Ca2GdSbO6's band gap is around 4.7 eV. For Bi1.5Sb0.5Te1.7Se1.3, $E_g$ = 0.24 eV.